Ti0.99Cu0.01O2's band gap is 3.08 eV.

With a band gap of 0.93 eV, Cu0.75Ag0.2InTe2 is a semiconductor.

The band gap in Cu₆Si₆O₂₄H₁₂ amounts to approximately 3.8 eV.

With a band gap of 1.72 eV, Cu₂BaSnSe₄ is a semiconductor.